Table 5. Band gap of some solids
Material	$E_g$ (eV)
Ba3Sn0.87Bi2.13Se8	0.79
BiNa	0
Pb7Bi4Se13	0.29
CuBi2O4	1.75
Bi2Ir2O7	0
Ba2BiInSe5	1.4